What is the bandgap of GaTe0.65Se0.35? It is 1.8 eV.

The conduction band of TeO3 lies around 3.25 eV above its valence band.

The bandgap of Ge2Sb2Te5 is 0.5 eV.

Hg5In2Te8 possesses a bandgap of approximately 0.7 eV.